## SrHfO3 (Pnma, powder): Ratio of the (Sr,Ba)O12 polyhedron's volume to the HfO6 octahedron's at room temperature with 20% of Sr replaced by Ba, still Pbnm: 4.81(3), up from 4.719(8) in undoped SrHfO3. A higher ratio means less octahedral tilting, and 5 is the untilted cubic limit
Experimental results
value: 4.81 1

## B12Se (R-3m, powder, rhombohedral, alpha-B12 related, 300 K): B0' from third-order Birch-Murnaghan fit
Experimental results
value: 5.9 1